calcium thioaluminate (CaAl2S4)
Gap: 4.63 eV

erbium(III) sulfide (Er2S3)
Gap: 2.58 eV

dilanthanum trisulfide
Gap: 2.8 eV

Cu0.645Ga0.615Ge0.38S2
Gap: 2.28 eV

Ag3CuS2
Gap: 1.05 eV

Sr2SnS5
Gap: 2.38 eV